Some typical values of the band gap are 2.23 eV for LiCu3TiS4, 2.27 eV for Li2HgGeSe4, 1.5 eV for lithium indium ditelluride and 3.41 eV for NaLiZnS2.